Erbium manganite (ErMnO₃)'s bandgap is 1.6 eV.

CsSc(SeO₃)₂ is an insulator whose bandgap is approximately 5.2 eV.

Lu₃NbO₇ ($E_g$ = 3.8 eV) is a wide-gap material.

The conduction band of Ca₃Fe₂Cl₂O₅ lies 2.08 eV above its valence band.

Take the bandgap of DyMn₂O₅ to be 1.78 eV.

$E_g$(Tm(IO₃)₃) = 4.1 eV.

The valence and conduction bands of Cu₂PHO₅ are separated by about 3.2 eV.

The bandgap in Cu₆Si₆O₂₄H₁₂ amounts to 3.8 eV.

Sr₂GaNbO₆ is characterized by a bandgap of 3.8 eV.

Take the bandgap of silver metaperiodate to be 1.69 eV.